SmPt3Si is metallic, so its band gap is 0 eV. Copper zinc silicon selenide (Cu2ZnSiSe4) is a semiconductor. Its band gap is about 2.2 eV.